Table 9. Band-gap energy of some solids
Material	$E_g$ (eV)
Mn₂Ga₂S₅	1.58
Na₃PS₄	4.05
SnS1.88Se0.12	2.01
Zr0.8Ti0.2S3	1.65